Tl₂SnHgSe₄ is a semiconductor whose band gap is 1.26 eV.

Another example is Li₂In₂SiSe₆, with a band gap of 2.54 eV.

The accepted value for the band gap of Ga₄SnSe₇ is 2.55 eV.

Going from AgGa0.5In0.5Se2 to KGaGeSe₄, the band gap rises from 1.4 eV to 2.32 eV.

HfSe₂ is characterized by a band gap of around 1.13 eV.

CrSbSe₃ exhibits a band gap of 0.7 eV.

NaH₃(SeO₃)₂ is known to have a band gap of 4.95 eV.

CsCdTbSe₃ is known to have a band gap of around 2.67 eV.

Take the band gap of CdLa₂O₂Se₂ to be approximately 3.3 eV.